Fe0.17ZrSe2
Band gap: 0.43 eV

ZrSiO4
Band gap: 6.5 eV

ZrTiO4
Band gap: 3.65 eV

OV3Zr3
Band gap: 0 eV

ZrI2
Band gap: 0.1 eV

CsCuZrS3
Band gap: 1.42 eV